| composition | Néel temperature [K], experimental |
|---|---|
| CeCuGa3 (I4mm, roughly, of the Ce moments, by heat capacity, on a polycrystal, for Ce) | 2.3 |